| Compound | Eg (eV) |
|---|---|
| SnS0.8Se1.2 | 1.53 |
| Gd4O4Se3 | 1.46 |